Reported measurements

compound, source, unit cell
"ZnP2H20C4N4O6 (P21/c, 293 K)", measured, 8.36 Å³ per atom
SrGeTeO6 (P312), measured, "a = 5.066 Å, c = 5.404 Å, 13.34 Å³ per atom"
"NiFeMnGa (F-43m, powder)", measured, a = 5.799 Å
Ce0.902Hf0.098O2 (Fm-3m), measured, a = 5.384 Å
Co2Mo3N (P4132), measured, "a = 6.665 Å, 12.34 Å³ per atom"
"K2S2O5 (P21/m, 298 K)", measured, "a = 6.921 Å, b = 6.16 Å, c = 7.537 Å"
SiB2Mo5 (I4/mcm), measured, "a = 6.013 Å, c = 11.032 Å, 12.46 Å³ per atom"
"PbRe2O6 (R-3m, powder, rhombohedral phase I, hexagonal setting, 300 K)", measured, "a = 10.37 Å, c = 11.118 Å"
CeMnAsO (P4/nmm), measured, "a = 4.086 Å, c = 8.956 Å"
"TbOs4P12 (Im-3, powder)", measured, a = 8.063 Å
Ba2H3I (P-3m1), measured, a = 4.519 Å
"CH (P21/c, 120 K)", measured, 8.31 Å³ per atom
"BaPbO3 (Imma, ceramic, orthorhombic distorted perovskite, Ibmm setting, 300 K)", measured, "a = 6.02 Å, b = 6.063 Å, c = 8.501 Å"
MgCuSn (F-43m), measured, "a = 6.224 Å, 20.09 Å³ per atom"
TbGaPt (Pnma), measured, "a = 6.887 Å, b = 4.399 Å, c = 7.621 Å, 19.24 Å³ per atom"
YbAgSn (P-6m2), measured, "a = 4.792 Å, c = 10.873 Å, 24.03 Å³ per atom"
"C4H2N (Pmn21, 295 K)", measured, "a = 12.584 Å, b = 3.894 Å, c = 6.955 Å, 12.17 Å³ per atom"
"C10H7F3N2O2 (P21, 293 K)", measured, 11.67 Å³ per atom
"Pb0.99In0.01Te (Fm-3m, nanostructure)", measured, a = 6.437 Å
"CuCr2O4 (Fddd, powder, orthorhombic distorted spinel, F-lattice setting, 11 K)", measured, "a = 8.54 Å, b = 8.544 Å, c = 7.712 Å"
"Ce2(WO4)3 (C2/c, polycrystal, 93% dense)", measured, "a = 7.83 Å, b = 11.741 Å, c = 11.604 Å"
InTe0.5As0.5 (Fm-3m), measured, a = 5.91 Å
Zr5.95Cr0.85Te2.20 (P-62m), measured, "a = 7.749 Å, c = 3.677 Å"
"ZrGePt (Pnma, 295 K)", measured, "a = 6.658 Å, b = 3.975 Å, c = 7.665 Å, 16.91 Å³ per atom"